Sr0.95Ti0.95Cu0.05O3 (E_g = 3.27 eV) is a wide-gap material.

SrTb2S4 has a 2.88 eV band gap.

Sr2InSbO6 (E_g = 4.2 eV) is a wide-gap material.

SrB6 is known to have a band gap of approximately 1.0 eV.

The accepted value for the band gap of Sr2Ni0.6Zn0.4TeO6 is 3.8 eV.

SrBi2O6's band gap is 1.93 eV.